What is the band gap of Li₂SrMn₂N₂? It has none, as it is a metal.

Going from Sr₂Sb₂Se₃O₂ to Sr2Ni0.8Zn0.2TeO6, the band gap rises from 1.72 eV to 3.76 eV.

For Sr₅Nb₄O₁₅, E_g = 4.04 eV.

Sr₂Sb₂S₃O₂ has a 2.44 eV band gap.

For Sr₄V₂(Se₂O₇)₃, the band gap is 2.66 eV.

Take the band gap of Sr₂ZnSn₂OS₆ to be about 3.52 eV.

The conduction band of SrSi₆N₈ lies 3.6 eV above its valence band.

Another example is Sr₂CaMoO₆, with a band gap of about 2.7 eV.

What is the band gap of Sr1.31Pb0.69GeSe4? It is 1.65 eV.